The energy gap in NaSnP amounts to approximately 0.95 eV. Another example is NaSbSe2, with an energy gap of 1.3 eV. NaGe3P3 is a semiconductor whose energy gap is 2.06 eV. Na3Si17 is a metal (Eg = 0 eV). The valence and conduction bands of NaInO2 are separated by about 3.9 eV. With an energy gap of around 2.23 eV, NaAsS2 is a semiconductor.